Laboratory data

| compound | refractive index, lab-measured |
|---|---|
| NaIn(SiO3)2 (C2/c, at 589 nm, least principal value) | 1.688 |
| NH4ReO4 (I41/a, powder, at 589 nm, along c) | 1.679 |
| Ar (Fm-3m, film, at 406 nm, 30 K) | 1.29 |
| KTa0.67Nb0.33O3 (Pm-3m, at 633 nm) | 2.2678 |